Ga0.75In0.25Sb (Eg = 0.5 eV) is a semiconductor.

Li3InP2 exhibits a band gap of about 1.99 eV.

The valence and conduction bands of Ba2GdInSe5 are separated by 2.24 eV.

In8S2.82Te12.18 is known to have a band gap of 1.12 eV.

The accepted value for the band gap of In0.82Ga0.18As is about 0.54 eV.

Eg(In2FeS4) = 1.38 eV.

The band gap is 2.81 eV in Zn3In2S6, against 0.72 eV in Hg3In2Te6.

NaIn5S8 has a 2.4 eV band gap.

Consider In0.14Ga0.86Sb, which has a band gap of 0.55 eV.